It takes 0.25 eV to lift an electron across the forbidden gap of Bi₂TeSe₂.

What is the forbidden gap of Ag₂Te? It is about 0.06 eV.